La2CaB10O19 has a wider bandgap (8.3 eV) than BiB2O4(OH) (4.28 eV).

What is the bandgap of Cu2OSeO3? It is about 2.5 eV.

The accepted value for the bandgap of dilithium carbonate (Li2CO3) is about 7.5 eV.

Consider BaFe2(PO4)2, which has a bandgap of 1.5 eV.

BaNbO(IO3)5 and lithium triniobate have bandgaps of 3.64 and 3.71 eV, respectively.

The valence and conduction bands of ScCuCa0.01O2 are separated by 3.91 eV.

LuFeO3 and gallium(III) iodate (Ga(IO3)3) have bandgaps of 2.06 and 3.94 eV, respectively.